Cd4HgTe5
Energy gap: 1.05 eV

Hg3Zr
Energy gap: 0 eV

CsHgGdSe3
Energy gap: 2.54 eV

Hg3AsS4Br
Energy gap: 2.43 eV